| Crystal | E_g (eV) |
|---|---|
| Rb₂PdC₂ | 2.77 |
| CaMg₂AlN₃ | 3.54 |
| Ca | 0 |
| CaTe | 4.1 |